The conduction band of CsCdDySe3 lies around 2.57 eV above its valence band.

The conduction band of CdSe lies 1.74 eV above its valence band.

Li2CdSnS4 is a wide-gap material. Its band gap is around 3.26 eV.

K2Au4CdS4 (Eg = 2.79 eV) is a semiconductor.

Pb0.1Cd0.9I2's band gap is 2.96 eV.

The accepted value for the band gap of Cd0.9Zn0.1Te is 1.57 eV.